Band gap
- BaPtSi₃: 0 eV
- PuRu₂: 0 eV
- PuPt₂In₇: 0 eV
- RbHg: 0 eV
- RbPb₂Br₅: 3.51 eV
- RbNi₂Se₂: 0 eV
- rubidium iodide: 6.1 eV
- Rb₂Ba(MoO₄)₂: 4.4 eV
- Rb₂TiCu₂S₄: 2.19 eV
- Rb1.56Ni0.78Ti7.22O16: 2.45 eV